Values from experiment

Cu2ZnSnSe4 (I-4, film, kesterite, photoluminescence excitation, 4.2 K) by measurement -> band gap 1.02 eV
SnS (Pnma, film, orthorhombic layered, optical transmittance and reflectance) by measurement -> band gap 1.08 eV
Ca0.98Cu0.02TiO3 (Pnma, UV-vis absorption, 295 K) by measurement -> band gap 3.1 eV
ZnOP0.06 (P63mc, nanostructure, UV-vis Tauc plot) by measurement -> band gap 3.29 eV
Cu3SbSe4 (I-42m) by measurement -> band gap 0.31 eV
InGaP2 (F-43m, zincblende alloy with weak partial CuPt ordering, photoluminescence) by measurement -> band gap 1.96 eV
Cu2NiSnSe4 (I-4, nanostructure, diffuse reflectance) by measurement -> band gap 1.17 eV
CdTe (F-43m, optical absorption, 300 K) by measurement -> band gap 1.51 eV
BaZrO3 (Pm-3m, powder, diffuse reflectance) by measurement -> band gap 4.93 eV
SnS1.7Se0.3 (P-3m1, optical absorption, 300 K) by measurement -> band gap 1.87 eV
Pb0.4Ca0.3Sr0.3MoO4 (I41/a, diffuse reflectance) by measurement -> band gap 3.4 eV
RbVO3 (Pbcm, powder, diffuse reflectance (Kubelka-Munk) absorption onset, 295 K) by measurement -> band gap 3.1 eV